Band gap
- copper zinc silicon selenide: 2.2 eV
- Sr2ZnO2Cl2: 3.66 eV
- K2Zn3S4: 3.7 eV
- Zn0.95Mg0.05O: 3.26 eV
- Ni5Zr: 0 eV
- PtZr: 0 eV
- ZrNi2Ga: 0 eV
- zirconium pentatelluride: 0.07 eV
- Zr3Au: 0 eV
- Ti0.75Zr0.25: 0 eV